Al0.44In0.56P
Bandgap: 2.33 eV

CePdAl3
Bandgap: 0 eV

Ca5Al2Sb6
Bandgap: 0.5 eV

lithium aluminum nitride
Bandgap: 4.4 eV